Table 1. Band gap of some solids
Material	$E_g$ (eV)
LaPt₂B₂C	0
LaPd₃	0
LaPt	0
La₅Ge₃	0
LaSF	2.8
La₂Se₃	2.3